Reported measurements

composition & method & unit cell \\
\hline
Sc2O3 (Ia-3, 296 K) & experiment & a = 9.83 Å, 11.9 Å³ per atom \\
Ba0.77Sr0.23TiO3 (P4mm, 295 K) & experiment & a = 3.98 Å, c = 3.99 Å \\
Nb0.7Ta0.3Se2 (P63/mmc) & experiment & a = 3.44 Å, c = 12.67 Å \\
CuInTe2 (I-42d) & experiment & a = 6.16 Å, c = 12.34 Å \\